## Fe2GeO4 (Fd-3m, powder, 8 K)
Measured results
unit cell: a = 8.405 Å

## Fe2.72Al0.12O4 (Fd-3m)
Measured results
unit cell: a = 8.379 Å

## Co2CrAl (Fm-3m, L21 full Heusler)
Measured results
unit cell: a = 5.73 Å

## LuNi4Ga (P6/mmm, powder, hexagonal CaCu5 type, 300 K)
Measured results
unit cell: a = 4.884 Å, c = 4.031 Å

## TbMgNi4 (F-43m, powder, 295 K)
Measured results
unit cell: a = 7.021 Å

## LiGaTe2 (I-42d, powder, chalcopyrite, 300 K)
Measured results
unit cell: a = 6.338 Å, c = 11.701 Å

## MnB (Pnma, 300 K)
Measured results
unit cell: a = 5.563 Å, b = 2.977 Å, c = 4.147 Å, 8.59 Å³ per atom

## ErVO4 (I41/amd)
Measured results
unit cell: a = 7.095 Å, c = 6.271 Å

## Ta5Ga3 (I4/mcm, 293 K)
Measured results
unit cell: a = 10.22 Å, c = 5.112 Å

## KNiAsO4 (R-3, powder)
Measured results
unit cell: a = 4.986 Å, c = 28.619 Å

## Zr(FeGe)6 (P6/mmm, powder, 2 K)
Measured results
unit cell: a = 5.041 Å, c = 8.027 Å

## LiSbTe2 (Fm-3m)
Measured results
unit cell: a = 6.109 Å